The conduction band of CsInSn2Se6 lies 1.78 eV above its valence band. CsSn2Br5 possesses a band gap of around 3.3 eV.